Some typical values of the band gap are 0 eV for CsFe₂As₂ and 3.1 eV for cesium metavanadate (CsVO₃).